Values from experiment

[experimental] ZnO (P63mc, powder): Wurtzite internal parameter u (cation-oxygen distance along c as a fraction of c) with 15% of Zn replaced by Mg; it falls to this value from 0.3829 in pure ZnO, each uncertain by 0.0004: value = 0.3819 fraction of c